{"formula": "Al (Fm-3m, film, 295 K): Nearest-neighbour Ti-Al distance around substitutional Ti in fcc Al with 10 at.% Ti, at room temperature (absolute bond length, +/- 0.007 A)", "source": "experimental", "value [A]": 2.8}
{"formula": "YGa2 (P6/mmm, powder): Lattice constant a under a hydrostatic pressure of 4.4 GPa (4.19 A at zero pressure)", "source": "experimental", "value [A]": 4.135}
{"formula": "LaNbO4 (C2/c): Length of the unique (twofold) monoclinic axis at 1.55 GPa hydrostatic pressure, down from 11.5227 A at room pressure", "source": "experimental", "value [A]": 11.451}
{"formula": "BaCoSO (Cmcm, powder, 3.5 K): Lattice constant b of the Cmcm cell (the layer stacking axis) at 3.5 K in the antiferromagnetic state with propagation vector (1/2,0,0)", "source": "experimental", "value [A]": 12.698}